compound	unit cell (measured)
TmCd3 (Cmcm)	a = 7.103 Å, b = 10.617 Å, c = 4.795 Å, 22.60 Å³ per atom
CoH4Cl2O2 (C2/m, 298 K)	12.24 Å³ per atom
SrY2O4 (Pnma, powder)	c = 11.901 Å
C6H8O4S (P42, 296 K)	a = 9.01 Å, c = 8.802 Å, 9.40 Å³ per atom
GdCr0.5Fe0.5O3 (Pnma, orthorhombic disordered perovskite, Pbnm setting, 300 K)	a = 5.332 Å, b = 5.567 Å, c = 7.638 Å
CuPS3 (P42/mnm)	a = 5.256 Å, c = 15.066 Å
MnSbPd2 (Fm-3m)	a = 6.413 Å, 16.48 Å³ per atom
NaCrSiGeO6 (C2/c, 10 K)	a = 9.733 Å, b = 8.766 Å, c = 5.365 Å
CsBa2Ni2F9 (R-3m, 293 K)	a = 5.855 Å, c = 21.209 Å
BaBiO2I (Cmcm)	a = 6.049 Å, b = 14.022 Å, c = 5.821 Å
Co0.7Zn0.3Fe2O4 (Fd-3m)	a = 8.398 Å
CuI (F-43m, zinc blende (gamma))	a = 6.053 Å
K2Pb(SeO4)2 (R-3m, powder, 298 K)	a = 5.706 Å, c = 21.134 Å
C3H2OCl (P21/c, 294 K)	12.20 Å³ per atom
CuFe0.835Cr0.165O2 (R-3m, 3-layer polytype)	a = 3.027 Å
Sb2Se2S (Pnma, powder, 300 K)	a = 11.69 Å, b = 3.936 Å, c = 11.533 Å
PH4O4 (Pccn)	a = 6.557 Å, b = 11.634 Å, c = 9.464 Å, 10.03 Å³ per atom
Fe2H8C2S4N8O7 (P-1, 100 K)	12.80 Å³ per atom
K2Mn2Zn4Si4O15 (Imm2)	a = 8.944 Å, b = 15.834 Å, c = 5.205 Å, 13.65 Å³ per atom
SrCl2 (Fm-3m)	a = 6.971 Å, 28.23 Å³ per atom
DyCrWO6 (Pna21, powder, polar orthorhombic, ordered Cr/W, Pna2_1 setting, 300 K)	a = 10.879 Å, b = 5.183 Å, c = 7.322 Å
Co0.6Zn0.4Fe2O4 (Fd-3m)	a = 8.415 Å
PdTe0.39Sb0.61 (P63/mmc)	a = 4.11 Å, c = 5.614 Å
In1.92Sn0.08O3 (Ia-3)	a = 10.125 Å